| Material | E_g (eV) |
|---|---|
| Cu₃SbSe₃ | 0.95 |
| Li₃CuO₃ | 0.88 |